Some typical values of the band gap are 1.8 eV for Na2CuSbS3 and 0.69 eV for CoSbS.